Silver antimony disulfide (E_g = 1.72 eV) is a semiconductor. The accepted value for the energy gap of Ag2BiO3 is 1.25 eV. The conduction band of Ag2BaSiSe4 lies approximately 1.83 eV above its valence band. Consider Ag5P(S2Cl)2, which has an energy gap of about 2.71 eV. Ag2ZnSiS4 (E_g = 3.28 eV) is a wide-gap material. What is the energy gap of Ag2In2GeSe6? It is around 1.55 eV.